| formula | value [muB], experimental |
|---|---|
| RbMnBr3 (P63/mmc, powder, 0 K): Ordered moment of one Mn atom, extrapolated to 0 K, in the antiferromagnetic state (spins alternate in sign from one Mn plane to the next along c, with a near-triangular spiral in the basal plane) | 3.6 |
| MnSb (P63/mmc, 10 K): Ordered moment of one lattice (2a) Mn atom in the ferromagnetic state at 10 K, spins parallel and perpendicular to c, in a crystal with 0.13 interstitial Mn per formula unit whose moments are antiparallel | 3.54 |
| FeAgO2 (P63/mmc, powder, 14.5 K): Amplitude of the ordered Fe moment, along c, in the incommensurate collinear spin-density wave of 2H-AgFeO2 at 14.5 K (Néel temperature 18 K, so not saturated) | 3.12 |
| Al(FeB)2 (Cmmm, powder, 2 K): Saturation moment at 2 K per transition-metal atom (Fe/Mn average) with Mn on 9.6% of the Fe sites; 1.19 muB without Mn | 1.18 |
| La(MnGe)2 (I4/mmm, 2 K): Antiferromagnetic component (55 degrees from c) of the canted ordered Mn moment at 2 K in LaMn1.625Fe0.375Ge2, with 18.75% of the Mn replaced by Fe | 2.61 |
| Fe2O3 (R-3c, powder): Size of the ordered magnetic moment per Fe atom in antiferromagnetic stoichiometric hematite, refined from neutron powder diffraction (uncertainty 0.163 muB; temperature not stated) | 3.968 |
| La(MnGe)2 (I4/mmm, powder, 2 K): Antiferromagnetic spiral (helical) component of the Mn moment in the conical state of LaMn2Ge2 (lying in the ab plane, antiparallel between neighbours of one Mn plane), per Mn atom at 2 K | 2.6 |
| LaCo0.99Ni0.01O3 (R-3c, doped, perovskite, 1.8 K): dopant-induced moment per Ni at 7 T, undoped background subtracted | 6 |
| Fe2As (P4/nmm): Size of the ordered moment per atom on the square-pyramidal Fe2 site in the antiferromagnetic state (ferromagnetic Fe trilayers alternating in sign along c); temperature not given in the source, so it may lie below the low-temperature value | 1.52 |
| V2O3 (R-3c): Ordered moment per V atom in the low-temperature antiferromagnetic state (monoclinically distorted), in which spins are parallel within monoclinic (010) layers, perpendicular to a hexagonal a axis, and reverse from one layer to the next | 1.2 |
| NiO (Fm-3m, powder): Local ordered moment per Ni atom in antiferromagnetic Ni1-xLixO (x up to 0.08), the same as in undoped NiO, in the linear law that describes the fall of the mean moment per cation with Li content | 1.9 |
| Ni3TeO6 (R3, powder, 1.5 K): Ordered moment per Ni atom at 1.5 K in the collinear antiferromagnetic ground state (wavevector (0, 0, 1.5) in hexagonal axes, moments along c), refined as equal on the three Ni sites | 1.93 |
| YVO3 (Pnma, 10 K): Ordered moment per V atom of YVO3 in the G-type antiferromagnetic ground state at 10 K, directed along the Pbnm c axis | 1.72 |
| CrPdO2 (R-3m, 2 K): Ordered moment per Cr atom of PdCrO2 at 2 K in its 120-degree antiferromagnetic ground state; the coplanar and slightly non-coplanar refinements give the same value | 2.2 |
| La(MnGe)2 (I4/mmm, powder, 2 K): Ferromagnetic component of the Mn moment in the conical state of LaMn2Ge2 (along c, parallel in all Mn planes), per Mn atom at 2 K | 1.61 |
| Zr(MnGe)6 (P6/mmm, powder, 300 K): Ordered moment per Mn atom at 300 K in the collinear antiferromagnetic state (ferromagnetic (001) Mn planes stacked + - - +, moments along c) | 2.06 |